Experimental results

FeGe (P213, film): Approximate Co fraction y in cubic Fe(1-y)Co(y)Ge films at which the pitch of the spin helix diverges, marking a sign change of the Dzyaloshinskii-Moriya interaction by measurement -> value 0.45 Co fraction of the metal sites